KTiNbO5 is known to have a band gap of 3.6 eV.

It takes 4.09 eV to lift an electron across the band gap of KLaTiO4.

The accepted value for the band gap of Ti0.77Ge0.23O2 is about 3.03 eV.

The accepted value for the band gap of magnesium dititanate is approximately 3.6 eV.

What is the band gap of TiNi2Al? It has none, as it is a metal.

With a band gap of 2.23 eV, LiCu3TiS4 is a semiconductor.

The band gap of titanium monoaluminide (TiAl) is 0 eV, as it is metallic.

LiCu3TiSe4 is a semiconductor whose band gap is 1.86 eV.

MgTi(NiSb)2 is known to have a band gap of 0.22 eV.

Titanium diselenide is known to have a band gap of about 0.08 eV.